Band gap
- KEuSiS4: 1.72 eV
- Ca2Si5N8: 4.96 eV
- Mg3Al2Si3O12: 8.7 eV
- Na2Ga2SiS6: 3.93 eV
- Si0.096Ge0.882Sn0.022: 0.74 eV
- Fe5Si3: 0 eV